FeGa2.724Al0.276 and BaZr0.92Fe0.08O3 have band gaps of 0.42 and 3.2 eV, respectively. It takes approximately 0.42 eV to lift an electron across the band gap of TlFeTe2. What is the band gap of RbFe2As2? It has none, as it is a metal. With a band gap of approximately 1.2 eV, FeZnMo3O8 is a semiconductor. SmFe4P12 is a metal (Eg = 0 eV). Ca2FeClO3 has a 2.19 eV band gap. It takes 1.83 eV to lift an electron across the band gap of CaFeSeO (Pnma). K2FeGe3Se8 has a wider band gap (1.95 eV) than Lu0.5Sc0.5FeO3 (1.75 eV).